The band gap is 1.71 eV for silicon phosphide and 0 eV for Nb₃P.